PtSi is metallic, so its bandgap is 0 eV.

NdPt3Si is metallic, so its bandgap is 0 eV.

Cs2PtBr6 is a semiconductor whose bandgap is 1.88 eV.

PtTa is a metal, with no bandgap.

PtTe has a bandgap of 0 eV. It is a metal.

CePt3Si is metallic, so its bandgap is 0 eV.

It takes approximately 2.16 eV to lift an electron across the bandgap of Cs2PtCl6.

PtGe2 is a metallic conductor, and has no bandgap.

The bandgap in PtSb2 amounts to about 0.1 eV.

PtTh has no bandgap: it is a metal.